Table 5. Band gap of some solids
Material	E_g (eV)
CaPd2P2	0
Cu3PS3Se	2.06
Cs2FeP2Se6	2.02
As0.7P0.3	0.28